Some typical values of the bandgap are 0 eV for tantalum tetratelluride (TaTe₄), 2.4 eV for CsAgTeS₃, 0 eV for Te₂Pd, 1.43 eV for rubidium hexaiodotellurate, 1.16 eV for Cd₃In₂Te₆, 0.21 eV for GeBi₄Te₇, 0.86 eV for thallium indium telluride, 3.86 eV for Sr2Ni0.4Zn0.6TeO6, 0.06 eV for disilver telluride and 0.65 eV for Pu₂TeO₂.